Li0.9Zn0.1Ge1.9Ga0.1N3 is a wide-gap material. Its band gap is 3.72 eV. LaGe is a metallic conductor, and has no band gap.